Reported measurements

Q: What unit cell has been measured for Sn0.8Ge0.2Se (Pnma, orthorhombic GeSe-type, Pnma setting, 295 K)?
A: a = 11.483 Å, b = 4.143 Å, c = 4.444 Å.

Q: What unit cell has been measured for KCa(FeAs)4 (P4/mmm, 295 K)?
A: a = 3.866 Å, c = 12.884 Å.

Q: What unit cell has been measured for C10H16MgO14 (P2/m, 150 K)?
A: 9.13 Å³ per atom.

Q: What unit cell has been measured for Ba5NbTa3O15 (P-3m1, 293 K)?
A: a = 5.795 Å, c = 11.816 Å.